Experimental results

composition, source, Young's modulus [GPa]
Fe0.971Ni0.029 (Im-3m), experimental, 205
"Ni0.87Cu0.13 (Fm-3m, film)", experimental, 195